TiPt (Pmma): Average change in the martensite start temperature (cubic B2 to orthorhombic B19, on cooling) of TiPt per at.% of all atoms of Co replacing Pt, between Ti50Pt50 and Ti50Pt45Co5; negative means Co lowers it by measurement -> value -15 K per at.% Co